| Crystal | Forbidden gap (eV) |
|---|---|
| Cu2Sn0.5Si0.5S3 | 1.4 |
| trisilicon tetranitride | 5.05 |